composition	value (measured) [K per at.% Ru]
MgB2 (P6/mmm, polycrystal): Decrease of the superconducting transition temperature of MgB2 per at.% of Mg replaced by Ru, up to about 1.5 at.% (a positive value means that Tc falls)	1